Cu3Au is a metal, with no band gap.

Take the band gap of Ag3AuTe2 to be 0.58 eV.

AgTe4Au has a band gap of 0 eV. It is a metal.

Another example is CsAu(IO3)4, with a band gap of 2.6 eV.

PrAu2Si2 has no band gap: it is a metal.

What is the band gap of AlAu4? It has none, as it is a metal.

For AuZn3, the band gap is zero.

Nb3Au is a metal, with no band gap.

BAs exhibits a band gap of 1.82 eV.

The band gap of CoAs is 0 eV, as it is metallic.